Laboratory data

As measured, C26H31Si (P-1, 123 K) is found to have a unit cell of 9.34 Å³ per atom.
Pd1.82Mn0.18Ge (P-62m, 295 K) was studied experimentally, and its unit cell equals a = 6.764 Å, c = 3.37 Å.
As measured, CaMgSiO4 (Pnma) is found to have a unit cell of a = 11.11 Å, b = 6.389 Å, c = 4.828 Å, 12.24 Å³ per atom.
HfC0.98 (Fm-3m) was studied experimentally, and its unit cell equals a = 4.64 Å.
K3Sn5Cl3F10 (Cmcm, 173 K) was studied experimentally, and its unit cell equals a = 4.305 Å, b = 19.032 Å, c = 20.733 Å, 20.22 Å³ per atom.
As measured, Cs2HgCl4 (Pnma) is found to have a unit cell of a = 9.773 Å, b = 7.528 Å, c = 13.373 Å, 35.14 Å³ per atom.
As measured, Be2C (Fm-3m) is found to have a unit cell of a = 4.33 Å, 6.77 Å³ per atom.
As measured, Na2CoSe2O (R-3m, trigonal layered, alternating Na2O and CoSe2 layers, hexagonal setting) is found to have a unit cell of a = 3.516 Å, c = 28.745 Å.
YB2Pd2C (I4/mmm) was studied experimentally, and its unit cell equals a = 3.76 Å.
As measured, C6H9O5N3 (P-1, 120 K) is found to have a unit cell of 9.26 Å³ per atom.
Eu2MnNiO6 (P21/c, powder, 295 K) was studied experimentally, and its unit cell equals b = 5.525 Å.
As measured, MgO (Fm-3m, powder) is found to have a unit cell of a = 4.21 Å.
As measured, Mg1.02Cr1.98O4 (Fd-3m, 295 K) is found to have a unit cell of a = 8.328 Å.
Co3AgP3H2O12 (C2/c, 293 K) was studied experimentally, and its unit cell equals 10.46 Å³ per atom.
As measured, TbTiTaO6 (Pnma) is found to have a unit cell of a = 10.979 Å, b = 7.39 Å, c = 5.242 Å.
Ta2Cr3Ga (P63/mmc) was studied experimentally, and its unit cell equals c = 8.151 Å.